| Compound | Bandgap (eV) |
|---|---|
| CeRh2Si2 | 0 |
| SiP | 1.71 |
| FeSi | 0.06 |
| Ta2Si | 0 |
| K3Ta3Si2O13 | 4.1 |
| Li2IrSi3 | 0 |
| IrSi3 | 0 |
| Si6O3H6 | 2.6 |
| Ni2Si | 0 |
| ZnCe6Si2S14 | 1.8 |